What is the band gap of Pb4Pt? It has none, as it is a metal. Pt3In2 has a band gap of 0 eV. It is a metal. CePt3Si is metallic, so its band gap is 0 eV. Platinum manganese is a metallic conductor, and has no band gap. Platinum diarsenide's band gap is around 0.5 eV. PtSn has no band gap: it is a metal.